Elemental chromium (Cr) is a metallic conductor, and has no bandgap.

Lead(II) chromate (PbCrO4) (Eg = 2.3 eV) is a semiconductor.